CeCu2Ge2 has no band gap: it is a metal. It takes around 2.34 eV to lift an electron across the band gap of Ce2SiS5. For CePt2Si2, the band gap is zero. CeCo3B2 has no band gap: it is a metal. CeIr3B2 is a metal, with no band gap. The band gap of Ce4Sb3 is 0 eV, as it is metallic. CeCd3P3 (Eg = 0.75 eV) is a semiconductor. The band gap of CeIn3 is 0 eV, as it is metallic. It takes 0.3 eV to lift an electron across the band gap of CeOs4P12. CeRhSi3 is a metallic conductor, and has no band gap.